Laboratory data

Experiment gives Bi1.15Sb0.79S3.06 (Pnma) a unit cell of a = 11.25 Å, b = 3.92 Å, c = 11.16 Å.
Experiments find that LaB2Pt2C (I4/mmm) has a unit cell of c = 10.71 Å.
Experiment gives EuTe (Fm-3m) a unit cell of a = 6.6 Å.
Experiment gives YbFeGe2O7 (P21/m) a unit cell of 12.2 Å³ per atom.
Experiment gives C9H9ClN4O (P-1, 293 K) a unit cell of 10.4 Å³ per atom.
Experiment gives Cr0.5Fe0.5Ga (R-3m, 300 K) a unit cell of a = 12.54 Å, c = 7.85 Å.
Experiments find that K2SrCdSb2 (Pmc21) has a unit cell of a = 4.93 Å, b = 9.81 Å, c = 8.19 Å.
Experiments find that CaRh6As4 (P-6m2) has a unit cell of a = 7.2 Å, c = 3.75 Å.
Experiments find that TaH6C2Br3O2 (P-1, 100 K) has a unit cell of 14.4 Å³ per atom.
Experiment gives Ti0.98V0.02O2 (C2/m, nanostructure) a unit cell of a = 12.3 Å, b = 3.79 Å, c = 6.57 Å.
Experiments find that VN (Fm-3m) has a unit cell of a = 4.28 Å, 9.8 Å³ per atom.
Experiment gives P2W (Cmc21) a unit cell of a = 3.16 Å, b = 11.16 Å, c = 4.97 Å, 14.6 Å³ per atom.
Experiment gives Ba2P7Cl (P21/m) a unit cell of 25.3 Å³ per atom.
Experiment gives BaFe12O19 (P63/mmc) a unit cell of a = 5.8 Å, c = 23.18 Å, 10.6 Å³ per atom.
Experiment gives Ba3SmIr2O9 (P63/mmc) a unit cell of a = 5.92 Å, c = 14.79 Å, 15.0 Å³ per atom.
Experiments find that CaTiO3 (Pnma) has a unit cell of a = 5.44 Å, b = 7.64 Å, c = 5.38 Å, 11.2 Å³ per atom.
Experiments find that CrTa4S8 (P63/mmc, 293 K) has a unit cell of c = 12.04 Å.
Experiments find that SnSe2 (P-3m1) has a unit cell of a = 3.81 Å, c = 6.14 Å, 25.7 Å³ per atom.
Experiment gives SnO2 (P42/mnm, powder) a unit cell of a = 4.73 Å, c = 3.18 Å.
Experiment gives Sr3GeO (Pnma) a unit cell of a = 7.13 Å, b = 10.1 Å, c = 7.14 Å, 25.7 Å³ per atom.
Experiment gives NpSi2Au2 (I4/mmm) a unit cell of a = 4.25 Å, c = 10.22 Å, 18.4 Å³ per atom.
Experiment gives H14PtC6I2N2O2 (P212121, 100 K) a unit cell of a = 9.01 Å, b = 9.08 Å, c = 16.55 Å, 12.5 Å³ per atom.
Experiment gives PrSb0.864Bi0.136Te (P4/nmm, 298 K) a unit cell of a = 4.35 Å, c = 9.42 Å.
Experiments find that SrNi2P2 (Immm) has a unit cell of a = 3.95 Å, b = 11.85 Å, c = 10.43 Å.
Experiments find that SnH6Cl4O3 (P21/c, 150 K) has a unit cell of 15.0 Å³ per atom.
Experiment gives CuPt (Fm-3m) a unit cell of a = 3.8 Å.
Experiments find that Mg0.8Al0.2B2 (P6/mmm, hexagonal AlB2-type, 300 K) has a unit cell of a = 3.07 Å.
Experiments find that HoH9C5N2O8 (C2, 293 K) has a unit cell of 9.9 Å³ per atom.
Experiments find that CaSiO3 (P21/c) has a unit cell of 13.2 Å³ per atom.
Experiments find that Ba0.7Sr0.27Eu0.03Al2O4 (P63) has a unit cell of c = 8.69 Å.
Experiment gives KBr (Fm-3m, powder) a unit cell of a = 6.6 Å.
Experiments find that Ga0.5In1.5Se3 (P61) has a unit cell of a = 7.05 Å, c = 19.15 Å.